NaScTe₂ (Eg = 1.2 eV) is a semiconductor. What is the energy gap of ScVO₄? It is around 3.49 eV. The accepted value for the energy gap of Ba₃Sc₂Ag₂Se₂O₅ is 2.58 eV. It takes approximately 0.27 eV to lift an electron across the energy gap of FeSb₂Te.